What is the band gap of trilithium bismuthide (Li3Bi)? It is 0.7 eV.

The conduction band of LiAlB14 lies 1.82 eV above its valence band.

The band gap of LiNb0.55Ta0.45O3 (3.97 eV) is narrower than that of lithium fluoride (LiF) (13.7 eV).